Reported measurements

Q: What unit cell has been measured for YTiGe (P4/nmm)?
A: a = 4.049 Å, c = 7.63 Å, 20.85 Å³ per atom.

Q: What unit cell has been measured for V2P0.5As0.5C (P63/mmc, 293 K)?
A: a = 3.09 Å, c = 11.1 Å.

Task: give the experimental result for C6H18Cl6N2Pb (Pna21, phase III, orthorhombic layered Ruddlesden-Popper perovskite, 190 K).
Answer: unit cell a = 16.222 Å, b = 26.432 Å, c = 7.639 Å

Q: What unit cell has been measured for MnBiS2Cl (Pnma)?
A: a = 9.502 Å, b = 3.88 Å, c = 12.305 Å, 22.68 Å³ per atom.

Task: give the experimental result for LaZn (Pm-3m).
Answer: unit cell a = 3.75 Å, 26.37 Å³ per atom

Task: give the experimental result for H15C6SN2Cl (P-1, 292 K).
Answer: unit cell 9.73 Å³ per atom

Q: What unit cell has been measured for NbCr2 (P63/mmc)?
A: a = 4.93 Å, c = 8.12 Å.

Q: What unit cell has been measured for Ba0.946Sr0.054TiO3 (P4mm, 295 K)?
A: a = 3.994 Å, c = 4.027 Å.